| Crystal | E_g (eV) |
|---|---|
| SrLaCuS₃ | 1.86 |
| LaAlGe | 0 |
| ZnLa₂Se₄ | 1.86 |
| LaOs₄Sb₁₂ | 0 |
| LaWN₃ | 1.2 |
| LaTaO₂N | 1.9 |
| LaBi₂ClO₄ | 2.79 |
| La(CoB)₂ | 0 |
| LaAlO₃ | 5.6 |
| LaRu₄P₁₂ | 0 |